compound	magnetic order (measured)
CrCuS2 (R3m, of the Cr moments, in an incommensurate helix, at 10 K, by neutron diffraction, on a powder, for Cr)	antiferromagnetic
Ba2FeBiS5 (Pnma, powder, orthorhombic Pnma, 2 K)	antiferromagnetic
PdF2 (Pa-3, on a precipitate, at low temperature)	antiferromagnetic
Ba3CaRu2O9 (P63/mmc, with the Ru spins paired in nonmagnetic singlet dimers, at 1.6 K, by neutron diffraction, on a polycrystal)	none
SrRuO3 (Pnma, orthorhombic perovskite)	ferromagnetic
SmCd (Pm-3m, at 77 K, by magnetisation measurements, on a polycrystal)	ferromagnetic
MnAs (P63/mmc, hexagonal NiAs-type (alpha))	ferromagnetic
MoBr3 (Pmmn, with a spin-singlet ground state, at 5 K, by inelastic neutron scattering, on a powder)	none
Sr3Ir2O7 (Ccce, bilayer Ruddlesden-Popper perovskite)	antiferromagnetic
In2MnNiO6 (P21/c, in an incommensurate pattern)	antiferromagnetic
DyFe4Ge2 (P42/mnm, in a three-dimensional canted pattern, at 1.5 K, by neutron diffraction)	antiferromagnetic
Nd2NaRuO6 (P21/c, of the Nd moments, canted, with the Ru moments in type I antiferromagnetic order, at 4 K, by neutron diffraction, on a powder, for Nd)	ferromagnetic
Th7Co3 (P63mc, a Pauli paramagnet, from the magnetic susceptibility)	none
Cu3TePbO7 (Pnma, at 2 K, by zero-field nuclear magnetic resonance, on a single crystal)	antiferromagnetic
Ba3PrRu2O9 (P63/mmc, of the Pr moments, by magnetic susceptibility and specific heat, at low temperature, for Pr)	antiferromagnetic
EuZnSb2 (P4/nmm, tetragonal ZrCuSiAs type)	antiferromagnetic
Mn3Sb (Pm-3m, in a triangular pattern of equal moments, by neutron diffraction)	antiferromagnetic
CeInAg2 (Fm-3m, in a type-I pattern on the face-centred cubic cerium lattice, by neutron diffraction, at low temperature)	antiferromagnetic
TbInO3 (P63cm, down to 0.1 K, by muon spin relaxation, on a polycrystal)	none
MnNiSi (Pnma, of the Mn moments, for Mn)	ferromagnetic
Cl5FeH2ORb2 (Pnma, by neutron scattering)	antiferromagnetic
BaMo(PO4)2 (C2/m, in a stripe pattern within the planes, at 1.5 K, by neutron diffraction, on a powder)	antiferromagnetic
Fe2.5V0.5Ge (Fm-3m, cubic L21 Heusler, 5 K)	ferromagnetic
LuFeO3 (P63cm, in a 120° pattern, at 5 K, by neutron diffraction, on a film)	antiferromagnetic